| Crystal | $E_g$ (eV) |
|---|---|
| Cs₂Nb₄O₁₁ | 3.7 |
| triniobium aluminide | 0 |